Al2(FeSi)3's gap is approximately 0.18 eV.

Al0.08In1.92Se3 exhibits a gap of around 1.8 eV.

Aluminium telluride is a semiconductor whose gap is about 2.5 eV.

BaCo2Al9 has a gap of 0 eV. It is a metal.

Tantalum trialuminide (TaAl3) is a metal, with no gap.

What is the gap of Al2Lu? It has none, as it is a metal.